The band gap is 3.81 eV for Li0.95Zn0.05Ge1.95Ga0.05N3, 2.29 eV for ZnIn₂S₄ (hexagonal), 3.9 eV for ZnBaOS, 7.0 eV for ZnF₂, 3.63 eV for SrZnGeS₄, 5.56 eV for BaZnBO₃F, 3.4 eV for K₂ZnSe₂, 1.47 eV for Cu2.03Zn1.04Ge0.66Si0.31Se4, 3.28 eV for Zn₂NBr and 0 eV for LaZn.